| Compound | Energy gap (eV) |
|---|---|
| Ge0.946Sn0.054 | 0.61 |
| CuCrSnSe4 | 0.5 |
| SnBi2S4 | 0.54 |
| Cu2MnSnS4 | 1.59 |
| Cs2SnCl5.11Br0.89 | 4.42 |
| Nb2SnO6 | 2.3 |
| Bi2Sn2O7 | 2.75 |
| BaSnS2 | 2.4 |
| Sn3N4 | 1.55 |
| ZnSnO3 | 3.5 |